Band gap
- Bi12SnO20: 2.86 eV
- Hg4BiSe2Cl5: 2.53 eV
- Bi2ZnOB2O6: 3.03 eV
- Bi2Pd(SeO3)4: 2.06 eV
- LaOBiS2: 1.0 eV
- CuBiSCl2: 1.44 eV